The band gap in Zn0.24Ga0.76N0.76O0.24 amounts to 2.78 eV.

CoGa3 has no band gap: it is a metal.

Gallium(III) sulfide (Ga2S3) exhibits a band gap of 2.84 eV.

The band gap in AgGaO2 (β) amounts to 2.18 eV.